For B₆Si, the band gap is approximately 0.5 eV.

UAu₂Si₂ is a metallic conductor, and has no band gap.

Ce₂Re₃Si₅ is a metallic conductor, and has no band gap.

Si is characterized by a band gap of 1.12 eV.

The band gap of Mn₅Si₃ is 0 eV, as it is metallic.

With a band gap of about 1.65 eV, ThSeO is a semiconductor.